formula	unit cell (experimental)
Li3As (Fm-3m, powder)	a = 6.21 Å
Sr3CePC3O13 (R3m)	a = 10.07 Å, c = 9.23 Å, 12.9 Å³ per atom
GdPS4 (I41/acd)	a = 10.71 Å, c = 19.1 Å, 22.8 Å³ per atom
PuPd5Al2 (I4/mmm)	a = 4.13 Å
ZnCON5H3 (Pbcm, 293 K)	a = 6.34 Å, b = 10.43 Å, c = 6.62 Å, 10.0 Å³ per atom
NaLiZnS2 (P-3m1, 153 K)	c = 6.72 Å
ZrVGe (I4/mmm, powder)	a = 3.75 Å, c = 14.49 Å
DyAu3Al7 (R-3c, 295 K)	c = 20.95 Å
Mg4Zn7 (C2/m)	17.2 Å³ per atom
Zr6RuBi2 (P-62m, powder, hexagonal Zr6CoAl2-type, 300 K)	a = 7.92 Å, c = 3.68 Å
ZnGa2S4 (I-42m, 292 K)	a = 5.27 Å
YSbPt (F-43m)	a = 6.52 Å, 23.1 Å³ per atom
LaCo0.5Ni0.5O3 (R-3c, 295 K)	a = 5.46 Å, c = 13.14 Å
LiAgH6C6N4 (P21/c, 200 K)	14.0 Å³ per atom
NaTi2BiO6 (Cc, 295 K)	a = 9.52 Å, b = 5.49 Å, c = 5.5 Å
LaSn (Cmcm)	a = 4.76 Å, b = 11.91 Å, c = 4.41 Å
Ba3GdRu2O9 (P63/mmc, powder, 6H-perovskite, hexagonal, 300 K)	a = 5.9 Å, c = 14.6 Å
NaMgF3 (Pnma, 175 K)	a = 5.48 Å, b = 7.65 Å, c = 5.34 Å, 11.2 Å³ per atom
EuSe2 (I4/mcm, tetragonal, 273 K)	a = 6.4 Å, c = 7.86 Å
C3H3O3N2Br (P21, 90 K)	12.1 Å³ per atom
Sm26Ru8In9 (P4/mbm, polycrystal)	c = 16.19 Å
TiO2 (I41/amd, nanostructure)	a = 3.79 Å, c = 9.51 Å
CeSi1.6Ge0.4 (I41/amd)	a = 4.2 Å, c = 13.85 Å
AgSbTe2 (Fm-3m, powder, rocksalt (B1), disordered Ag/Sb, 300 K)	a = 6.08 Å
C10H6Br2Cl2CuI2N2 (C2/c, 170 K)	a = 8.48 Å, b = 13.07 Å, c = 14.72 Å
BAsH4NO4F (Cc, 293 K)	9.6 Å³ per atom
TiIN (Pmmn)	a = 3.52 Å, b = 3.94 Å
AlH6IO4 (C2/c, 296 K)	12.0 Å³ per atom
C9H11NO3 (P1, 173 K)	9.3 Å³ per atom
Rb2GeB4O9 (P21, 293 K)	13.6 Å³ per atom
HoSnPd2 (Fm-3m)	a = 6.71 Å, 18.8 Å³ per atom
CsPH3O3F (P21/c)	13.9 Å³ per atom